| Crystal | $E_g$ (eV) |
|---|---|
| calcium stannate (CaSnO3) | 4.4 |
| calcium iodide | 6.0 |
| calcium disilicide (CaSi2) | 0 |
| Ca3Ti2O7 | 3.94 |